UNi2Ge2 has a gap of 0 eV. It is a metal.

CeIn2Ni9 is a metallic conductor, and has no gap.